| formula | unit cell, measured |
|---|---|
| LaH2 (Fm-3m) | a = 5.646 Å, 15.00 Å³ per atom |
| H2C3Br2N2 (P41212, 296 K) | a = 6.857 Å, c = 25.535 Å, 16.67 Å³ per atom |
| C44H34N2O6 (P-1, 150 K) | a = 4.746 Å, b = 12.72 Å, c = 13.562 Å |
| CaFe2As2 (I4/mmm, tetragonal ThCr2Si2 type, 300 K) | a = 3.885 Å |
| CuH6C6Br2N4Cl2 (P21/c, 295 K) | 13.75 Å³ per atom |
| C2H4O3V (C2/c, 295 K) | 10.75 Å³ per atom |
| TbMg2Cu9 (P63/mmc, powder) | a = 5 Å, c = 16.21 Å |
| C5H7N9 (Pc, 200 K) | 10.54 Å³ per atom |
| UCuSb2 (P4/nmm) | c = 9.64 Å |
| BH8C5N2F3 (P21/m, 173 K) | 9.34 Å³ per atom |
| AlTl2F5 (Cmcm) | a = 8.24 Å, b = 10.06 Å, c = 7.46 Å, 19.32 Å³ per atom |
| NaPWO6 (P21/c) | 12.79 Å³ per atom |
| NbH16C6N2Cl3O (Pna21, 100 K) | a = 14.352 Å, b = 7.368 Å, c = 11.781 Å, 10.74 Å³ per atom |
| InVO4 (Cmcm, powder) | a = 5.758 Å, b = 8.53 Å, c = 6.587 Å |
| LuSe (Fm-3m) | a = 5.576 Å, 21.67 Å³ per atom |
| CaMg2 (P63/mmc) | a = 6.271 Å, c = 10.17 Å |
| MnFe2Al (Fm-3m, polycrystal, 295 K) | a = 5.84 Å |
| V2NiSe4 (C2/m) | a = 12.939 Å, b = 3.437 Å, c = 6.142 Å |
| C10H14CoN8O2 (P-1, 293 K) | 10.46 Å³ per atom |
| BaEuFeCuO5 (P4mm, powder) | a = 3.899 Å, c = 7.703 Å |
| Al2O3 (R-3c) | a = 4.76 Å, c = 12.993 Å, 8.50 Å³ per atom |
| TbPdSn (Pnma, polycrystal) | c = 7.916 Å |
| C4H4O2 (P21, 298 K) | a = 3.942 Å, b = 7.11 Å, c = 7.878 Å |
| Ba2SnTe5 (P21/c, 293 K) | 36.63 Å³ per atom |
| UAu2Si2 (I4/mmm, powder, 8 K) | a = 4.207 Å, c = 10.28 Å |
| KHgC3(SN)3 (P21/m, 293 K) | a = 11.273 Å, b = 4.077 Å, c = 10.976 Å |
| GdFe2BiO6 (Pnma) | b = 7.747 Å |
| Ba3In2P6H6O18 (R-3, 293 K) | a = 15.932 Å, c = 13.327 Å, 13.95 Å³ per atom |
| Al1.995Fe0.005SiO5 (Pnma) | b = 5.767 Å |
| SnPbSe2 (Pnma, 50 nm, 8.3 K) | a = 11.587 Å, b = 4.308 Å, c = 4.306 Å |
| LiNb3O8 (P21/c) | 11.39 Å³ per atom |
| LiSrNiF6 (P-31c, powder) | a = 5.124 Å, c = 10.341 Å |